V3Ir
Gap: 0 eV

ZrIr2
Gap: 0 eV

Ir3Lu
Gap: 0 eV

SrIr4In2Ge4
Gap: 0.25 eV

Nb0.6Ir0.4
Gap: 0 eV

CeIr5
Gap: 0 eV